CaRbFe₄As₄
Gap: 0 eV

CaC₆
Gap: 0 eV

CaSnN₂
Gap: 2.3 eV

Sr₂CaTeO₆
Gap: 3.75 eV

CaNi₂
Gap: 0 eV

ZnCaOS
Gap: 3.7 eV